The band gap is 3.75 eV for Ba₂La₂Zn(WO₆)₂, 3.1 eV for RbMoO₃(IO₃), 3.17 eV for CuAl0.75Ga0.25O2, 1.78 eV for DyMn₂O₅, 2.3 eV for BaY₂NiO₅, 3.64 eV for Lu0.5Dy0.5VO4, 3.8 eV for Lu₃NbO₇, 2.8 eV for AgNbO₃, 2.25 eV for BiGdO₃ and 4.74 eV for SmOCl.